formula, source, elastic constant C12 [GPa]
"Sr2RuO4 (I4/mmm, 300 K)", measured, 106
Pt1.06Rh0.94 (Fm-3m), measured, 220.6
"TiB2 (P6/mmm, 300 K)", measured, 56.5
"LiCl (Fm-3m, 300 K)", measured, 22.6
KZnF3 (Pm-3m), measured, 52.7
"Bi (R-3m, 4.2 K)", measured, 24.5
MnCO3 (R-3c), measured, 93
Te (P3121), measured, 8
"Ti0.98Ni1.02 (Pm-3m, 295 K)", measured, 141.3
"NaI (Fm-3m, 300 K)", measured, 9.12
"NaClO3 (P213, 77 K)", measured, 21.6
"Gd (P63/mmc, 295 K)", measured, 25.3
"RbBr (Fm-3m, 4.2 K)", measured, 4.74
"Ne (Fm-3m, 24.3 K)", measured, 0.731
"CsI (Pm-3m, 300 K)", measured, 6.67
"Ti (P6/mmm, 300 K)", measured, 90.2
"LiNbO3 (R3c, at constant electric field, at about 296 K, from ultrasonic velocities, on a single crystal of nearly congruent composition)", measured, 54.9
AlPO4 (P3221), measured, 7.2
"Fe0.225Ni0.775 (Fm-3m, 4 K)", measured, 151.2
"Na (Im-3m, 300 K)", measured, 6.47